VSi2 is metallic, so its band gap is 0 eV. The conduction band of Lu0.5Tm0.5VO4 lies 3.66 eV above its valence band. The accepted value for the band gap of Ca3V2O8 is 3.55 eV. Ca5Mg4(VO4)6 and NdVO4 (zircon) have band gaps of 2.59 and 3.72 eV, respectively. E_g(Mg3(VO4)2) = 3.85 eV.